Experimental results

Ge3Pb5O11 (P3, 298 K) was studied experimentally, and its elastic constant C66 equals 21 GPa.
As measured, CrSi2 (P6222) is found to have an elastic constant C66 of 164 GPa.
As measured, TiO2 (P42/mnm, 300 K) is found to have an elastic constant C66 of 190 GPa.
BN (P63/mmc, hexagonal layered) was studied experimentally, and its elastic constant C66 equals 321 GPa.
As measured, UPt3 (P63/mmc, at room temperature, by resonant ultrasound spectroscopy, on a single crystal) is found to have an elastic constant C66 of 84 GPa.
As measured, DyVO4 (I41/amd) is found to have an elastic constant C66 of 15 GPa.
As measured, NbSi2 (P6222) is found to have an elastic constant C66 of 152 GPa.
As measured, TmVO4 (I41/amd) is found to have an elastic constant C66 of 16 GPa.